The accepted value for the band gap of V5O9 is about 0.2 eV.

$E_g$(La2Co2Se2O3) = 1.4 eV.

The band gap in Bi2O2(BO2(OH)) amounts to approximately 2.85 eV.

The band gap in KBa2Ta3O10 amounts to 3.5 eV.